Bandgap
- W₂B: 0 eV
- Ga₄B₂O₉: 4.46 eV
- Ni₂B: 0 eV
- BaY₂NiO₅: 2.3 eV
- Ba₂FeBiS₅: 1.28 eV
- LiBa₂InS₄: 3.05 eV
- Ba₃In₂O₆: 2.8 eV
- Ba₂PbO₄: 1.7 eV
- Ba₂MgMoO₆: 2.7 eV
- BaPS₃: 4.3 eV